{"formula": "MnSbPt (F-43m, in size, the intrinsic part, with the magnetisation along [111], from 2 to 300 K, by scaling of the Hall resistivity, on a single crystal)", "source": "experimental", "anomalous hall conductivity [S/cm]": 410}
{"formula": "Mn3Ge (P63/mmc, roughly, in size, magnetised in the basal plane, along [01-10], at 5 K, from Hall and longitudinal resistivities, on a single crystal of Mn₃.₀₅Ge₀.₉₅)", "source": "experimental", "anomalous hall conductivity [S/cm]": 380}